Laboratory data

Hg3PClO4 (P213) | experimental | unit cell a = 8.291 Å
In0.9Ni0.1TaO3.95 (P2/c) | experimental | unit cell b = 5.771 Å
N2H10CuC6O8 (Cc, 298 K) | experimental | unit cell 9.52 Å³ per atom
FeCl2 (R-3m) | experimental | unit cell a = 3.6 Å
NdMn7O12 (C2/m, powder, 100 K) | experimental | unit cell c = 7.485 Å
YCrO3 (Pnma, powder, orthorhombic perovskite, Pnma setting, 300 K) | experimental | unit cell a = 5.52 Å, b = 7.53 Å, c = 5.239 Å
Si2Ag6O7 (P2/c) | experimental | unit cell 13.57 Å³ per atom
Eu2VO4 (I4/mmm) | experimental | unit cell a = 3.855 Å, c = 12.306 Å, 13.06 Å³ per atom